Ba2FeBiS5
Band-gap energy: 1.28 eV

Bi0.5Y0.5VO4
Band-gap energy: 2.7 eV

PbBi2O6
Band-gap energy: 1.92 eV

Bi2InTaO7
Band-gap energy: 2.81 eV

Bi2Te3
Band-gap energy: 0.15 eV

C24H56BiI9N4
Band-gap energy: 1.58 eV